Al0.08In1.92Se3
Band-gap energy: 1.8 eV

K₂FeGe₃Se₈
Band-gap energy: 1.95 eV